ZnSe0.91Te0.09
Band gap: 2.42 eV

tetraindium triselenide (In4Se3)
Band gap: 0.65 eV

Tl2CdGeSe4
Band gap: 1.71 eV

silver chromium diselenide (AgCrSe2)
Band gap: 0.5 eV

iridium(IV) selenide
Band gap: 1.0 eV

Zn5CdSe6
Band gap: 2.43 eV